| Compound | Bandgap (eV) |
|---|---|
| PrOs₄Sb₁₂ | 0 |
| cobalt diantimonide | 0.17 |
| Ba₂DySbO₆ | 4.52 |
| PdSbTe | 0 |
| antimony telluroiodide | 1.28 |
| dicopper antimonide (Cu₂Sb) | 0 |
| sodium metathioantimonite | 1.73 |
| Ca₅In₂Sb₆ | 0.64 |
| Pb₅Sb₄S₁₁ | 1.32 |
| KSbS₂ | 1.67 |